The valence and conduction bands of PbTe0.6Se0.35S0.05 are separated by 0.31 eV.

K2Cd3Te4 is a semiconductor with a bandgap of 2.26 eV.